Some typical values of the band-gap energy are 3.08 eV for AgLu(MoO₄)₂, 5.5 eV for lutetium sesquioxide (Lu₂O₃), 7.15 eV for lutetium pyrosilicate (Lu₂Si₂O₇) and 0 eV for Cu₂Lu.